Ce₅Si₃ is a metal ($E_g$ = 0 eV). Cerium disilicide (CeSi₂) is metallic, so its forbidden gap is 0 eV.